{"formula": "HfB2 (P6/mmm, polycrystal)", "source": "experimental", "Young's modulus [GPa]": 497}
{"formula": "Nb2SnC (P63/mmc)", "source": "experimental", "Young's modulus [GPa]": 216}
{"formula": "MgO (Fm-3m)", "source": "experimental", "Young's modulus [GPa]": 294}
{"formula": "Zr (P63/mmc, 298 K)", "source": "experimental", "Young's modulus [GPa]": 99.1}
{"formula": "NdPO4 (P21/c, polycrystal)", "source": "experimental", "Young's modulus [GPa]": 157}
{"formula": "Ni4Sb8.2Sn3.8 (Im-3, 99% dense, 295 K)", "source": "experimental", "Young's modulus [GPa]": 100.5}
{"formula": "Cu2O (Pn-3m)", "source": "experimental", "Young's modulus [GPa]": 30.1}
{"formula": "Ta1.05Mn1.95 (P63/mmc)", "source": "experimental", "Young's modulus [GPa]": 232}
{"formula": "Eu2ZnSb2 (P63/mmc, ceramic, hexagonal, Zn site half occupied)", "source": "experimental", "Young's modulus [GPa]": 56.6}
{"formula": "Er (P63/mmc)", "source": "experimental", "Young's modulus [GPa]": 69.9}
{"formula": "Zr (P63/mmc)", "source": "experimental", "Young's modulus [GPa]": 96.6}
{"formula": "Pr (P63/mmc, 4-layer polytype)", "source": "experimental", "Young's modulus [GPa]": 37.9}
{"formula": "Ti3SiC2 (P63/mmc, 300 K)", "source": "experimental", "Young's modulus [GPa]": 343}
{"formula": "NbC (Fm-3m, polycrystal, 300 K)", "source": "experimental", "Young's modulus [GPa]": 429}
{"formula": "Ta0.5Fe0.5 (R-3m)", "source": "experimental", "Young's modulus [GPa]": 271}
{"formula": "SrVO3 (Pm-3m)", "source": "experimental", "Young's modulus [GPa]": 224}
{"formula": "Lu (P63/mmc)", "source": "experimental", "Young's modulus [GPa]": 68.5}
{"formula": "Fe4.94Ni7.06 (Fm-3m)", "source": "experimental", "Young's modulus [GPa]": 186}
{"formula": "PrPO4 (P21/c, polycrystal)", "source": "experimental", "Young's modulus [GPa]": 164}
{"formula": "Na2Ga6Te10 (R32, polycrystal, 94% dense, 295 K)", "source": "experimental", "Young's modulus [GPa]": 33.8}
{"formula": "Nd2Zr2O7 (Fd-3m, powder)", "source": "experimental", "Young's modulus [GPa]": 219}
{"formula": "Ba3Zr2S7 (P42/mnm)", "source": "experimental", "Young's modulus [GPa]": 69}
{"formula": "Ti0.04V0.96C (Fm-3m)", "source": "experimental", "Young's modulus [GPa]": 429}
{"formula": "HfV2O7 (Pa-3, film)", "source": "experimental", "Young's modulus [GPa]": 73}